Values from experiment

compound, source, heat capacity [J/(mol K)]
"CsClO4 (Pnma, 298.15 K)", measured, 108.3
"KCo2As2 (I4/mmm, 274 K)", measured, 124
"NH4F (P63mc, 298.15 K)", measured, 65.28
"Fe3C (Pnma, 298.15 K)", measured, 105.9